Task: give the experimental result for LaTaO2N (Imma, powder, orthorhombic perovskite, Imma setting).
Answer: unit cell a = 5.72 Å, b = 8.06 Å, c = 5.74 Å

Task: give the experimental result for TaCl4 (C2/m).
Answer: unit cell 24.6 Å³ per atom

Q: What unit cell has been measured for ErAl2Pd5 (I4/mmm, polycrystal)?
A: a = 4.09 Å, c = 14.71 Å.

Task: give the experimental result for Li4NH (I41/a, powder, tetragonal low-temperature phase, 298 K).
Answer: unit cell a = 4.89 Å, c = 9.92 Å

Q: What unit cell has been measured for K2PtN4Cl2O8 (P21/c)?
A: 17.0 Å³ per atom.

Task: give the experimental result for FeO (R-3m, 10 K).
Answer: unit cell a = 3.04 Å, c = 7.55 Å, 10.1 Å³ per atom

Q: What unit cell has been measured for TbAs (Fm-3m)?
A: a = 5.82 Å.

Task: give the experimental result for Mo6PbS8 (R-3).
Answer: unit cell a = 9.2 Å, c = 11.44 Å, 18.6 Å³ per atom

Q: What unit cell has been measured for Sr2.975Ce0.025AlO4F (I4/mcm)?
A: a = 6.77 Å, c = 11.15 Å.

Task: give the experimental result for HgSe (F-43m, powder).
Answer: unit cell a = 6.08 Å

Task: give the experimental result for Li2.4In0.8Ag0.8 (F-43m).
Answer: unit cell a = 6.57 Å

Task: give the experimental result for C4H10PONCl2 (P21/c, 173 K).
Answer: unit cell 11.4 Å³ per atom

Task: give the experimental result for V2CoO6 (P-1).
Answer: unit cell 11.0 Å³ per atom

Q: What unit cell has been measured for Mn3Cu0.85Sn0.15N0.86 (Pm-3m, 295 K)?
A: a = 3.92 Å.

Q: What unit cell has been measured for Ba2TiSi2O8 (P4bm)?
A: a = 8.52 Å, c = 5.21 Å, 14.5 Å³ per atom.

Task: give the experimental result for YIn3 (Pm-3m).
Answer: unit cell a = 4.59 Å

Task: give the experimental result for CoHO2 (R-3m, 3-layer polytype, powder).
Answer: unit cell a = 2.85 Å, c = 13.18 Å

Q: What unit cell has been measured for SnH14C6N8Cl2 (P21/c, 293 K)?
A: 11.3 Å³ per atom.

Q: What unit cell has been measured for C11H5Cl2N (P-1, 174 K)?
A: 12.6 Å³ per atom.

Q: What unit cell has been measured for CH3F2NOS (P-1, 140 K)?
A: a = 5.22 Å, b = 6.38 Å, c = 7.04 Å.

Task: give the experimental result for Zr3Au (Pm-3n).
Answer: unit cell a = 5.49 Å, 20.6 Å³ per atom

Task: give the experimental result for H13PtC6N3Cl2 (P21/c, 120 K).
Answer: unit cell 10.2 Å³ per atom

Task: give the experimental result for C8N8O5 (P212121, 293 K).
Answer: unit cell a = 7.83 Å, b = 8.63 Å, c = 17.41 Å, 14.0 Å³ per atom

Q: What unit cell has been measured for KW3Cl9 (P-31m, 293 K)?
A: a = 9.32 Å, c = 8.45 Å, 24.5 Å³ per atom.

Q: What unit cell has been measured for Er2AlSi2 (Immm)?
A: a = 4.01 Å, b = 5.72 Å, c = 8.53 Å, 19.6 Å³ per atom.

Task: give the experimental result for La3SbC2 (P21/m, 290 K).
Answer: unit cell a = 4.5 Å, b = 10.34 Å, c = 6.78 Å

Task: give the experimental result for Fe4Ni3P6O24 (P-1, 293 K).
Answer: unit cell 11.2 Å³ per atom

Task: give the experimental result for CuC4N8H8Br2 (P21/c, 293 K).
Answer: unit cell 12.2 Å³ per atom

Task: give the experimental result for NaFe3H6S2O14 (R-3m).
Answer: unit cell a = 7.32 Å, c = 16.59 Å, 9.9 Å³ per atom

Task: give the experimental result for NbMnGa (P63/mmc).
Answer: unit cell a = 4.99 Å

Q: What unit cell has been measured for C2ON5 (P212121, 100 K)?
A: a = 8.11 Å, b = 8.56 Å, c = 11.34 Å, 12.3 Å³ per atom.

Q: What unit cell has been measured for C5H3O2 (P21/c, 120 K)?
A: 10.0 Å³ per atom.